The bandgap of trieuropium tetrasulfide (1.7 eV) is narrower than that of cesium europium bromide (2.9 eV).